Task: give the experimental result for Cu2CdGeS4 (Pmn21, powder, external quantum efficiency edge).
Answer: band gap 2.04 eV

Q: What band gap has been measured for SnO (P4/nmm, film, photoconduction spectroscopy)?
A: 0.68 eV.

Task: give the experimental result for LiTaO3 (R3c, UV absorption edge).
Answer: band gap 4.5 eV

Task: give the experimental result for BiTeI (P3m1, trigonal polar layered, optical spectroscopy).
Answer: band gap 0.36 eV

Task: give the experimental result for Ag3CuS2 (I41/amd, powder, room-temperature tetragonal, diffuse reflectance, 300 K).
Answer: band gap 1.05 eV

Task: give the experimental result for GaSe0.34Te0.66 (R3m, nanostructure, photoluminescence peak, 295 K).
Answer: band gap 1.35 eV

Q: What band gap has been measured for ZnIn2Se2.4Te1.6 (I-42m, film, optical absorption, 295 K)?
A: 1.6 eV.

Q: What band gap has been measured for In0.85Ga0.15N (P63mc, optical transmission)?
A: 0.94 eV.

Task: give the experimental result for Hf3Fe(CuS4)2 (Fd-3m, infrared absorption, 295 K).
Answer: band gap 0.22 eV

Task: give the experimental result for AgRhO2 (R-3m, powder, diffuse reflectance).
Answer: band gap 1.7 eV

Q: What band gap has been measured for MoSe2 (P63/mmc, 2H, photocurrent spectroscopy, 300 K)?
A: 1.08 eV.

Task: give the experimental result for Zn3CdSe4 (F-43m, photoluminescence, 15 K).
Answer: band gap 2.46 eV

Q: What band gap has been measured for BaSiN2 (Cmce, powder, diffuse reflectance)?
A: 4.1 eV.

Q: What band gap has been measured for Sb4O5Cl2 (P21/c, powder, monoclinic, UV-vis diffuse reflectance)?
A: 3.38 eV.

Q: What band gap has been measured for CuInSe2 (I-42d, film, tetragonal chalcopyrite, optical absorption)?
A: 1.04 eV.

Task: give the experimental result for Nb3O7F (Cmmm, powder, UV-Vis diffuse reflectance).
Answer: band gap 3.39 eV

Task: give the experimental result for ZnSe (P63mc, nanostructure, UV-vis absorption edge).
Answer: band gap 2.65 eV

Task: give the experimental result for CuInS2 (I-42d, chalcopyrite, optical absorption).
Answer: band gap 1.6 eV

Q: What band gap has been measured for InSe (R3m, nanostructure, 4 layers, Photoluminescence, 300 K)?
A: 1.62 eV.

Q: What band gap has been measured for ZnS0.7O0.3 (F-43m, room-temperature optical transmission, 300 K)?
A: 3.1 eV.

Task: give the experimental result for C10H8 (P21/c, lower end of the quoted range of measured gaps).
Answer: band gap 5.0 eV

Q: What band gap has been measured for EuHgGeSe4 (Ama2, UV-vis-NIR diffuse reflectance)?
A: 1.97 eV.

Task: give the experimental result for UNiSn (F-43m, activated electrical resistivity).
Answer: band gap 0.06 eV

Q: What band gap has been measured for Ba3Zr2S7 (P42/mnm, photoluminescence peak, 295 K)?
A: 1.28 eV.

Task: give the experimental result for Zn0.939Y0.061O (P63mc, film, optical absorption edge).
Answer: band gap 3.24 eV

Task: give the experimental result for RuS1.96 (Pa-3, optical absorption).
Answer: band gap 1.42 eV

Q: What band gap has been measured for Ga0.80In0.20As0.17Sb0.83 (F-43m, infrared transmission)?
A: 0.55 eV.

Task: give the experimental result for GdN (Fm-3m, film, 95 nm, optical absorption).
Answer: band gap 0.95 eV

Task: give the experimental result for BiSI (Pnma, nanostructure, orthorhombic, UV-vis absorption).
Answer: band gap 1.61 eV

Q: What band gap has been measured for Zn0.965Cd0.035Te (F-43m, film, optical absorption edge)?
A: 2.25 eV.

Task: give the experimental result for In0.497Ga0.503As (F-43m, film, zinc blende, tetragonally strained, optical absorption, 4 K).
Answer: band gap 0.81 eV

Task: give the experimental result for LaNbO4 (C2/c, powder, monoclinic fergusonite, UV-vis diffuse reflectance).
Answer: band gap 4.35 eV